CeIn2Ni9 is metallic, so its band gap is 0 eV.

For CeNi9Si4, the band gap is zero.

YNi5 has a band gap of 0 eV. It is a metal.

YNiGe3 is metallic, so its band gap is 0 eV.